{"formula": "BiVO4 (I41/amd, powder, 300 K)", "source": "experimental", "unit cell": "a = 7.305 Å, c = 6.463 Å"}
{"formula": "Ni0.446Pt0.554 (Fm-3m)", "source": "experimental", "unit cell": "a = 3.77 Å"}
{"formula": "Ga3Pt5 (Cmmm)", "source": "experimental", "unit cell": "a = 7.44 Å, b = 8.031 Å, c = 3.948 Å, 14.74 Å³ per atom"}
{"formula": "LiCo(CO)4 (P-43m)", "source": "experimental", "unit cell": "a = 5.542 Å"}
{"formula": "Zr6Fe16Si7 (Fm-3m, polycrystal)", "source": "experimental", "unit cell": "a = 11.53 Å"}
{"formula": "H2PbCIO (P21/c, 293 K)", "source": "experimental", "unit cell": "17.98 Å³ per atom"}
{"formula": "K2S5 (P212121)", "source": "experimental", "unit cell": "a = 6.494 Å, b = 6.6 Å, c = 17.414 Å, 26.66 Å³ per atom"}
{"formula": "ScRh3 (Pm-3m, polycrystal)", "source": "experimental", "unit cell": "a = 3.903 Å"}
{"formula": "MoAs2 (C2/m, powder)", "source": "experimental", "unit cell": "a = 9.07 Å, b = 3.3 Å, c = 7.73 Å"}
{"formula": "SrErCuS3 (Cmcm, 298 K)", "source": "experimental", "unit cell": "a = 3.927 Å, b = 12.963 Å, c = 10.097 Å, 21.42 Å³ per atom"}
{"formula": "Dy (P63/mmc, 49 K)", "source": "experimental", "unit cell": "a = 3.584 Å, c = 5.668 Å, 31.53 Å³ per atom"}
{"formula": "Er3Al5O12 (Ia-3d, 295 K)", "source": "experimental", "unit cell": "a = 11.983 Å, 10.75 Å³ per atom"}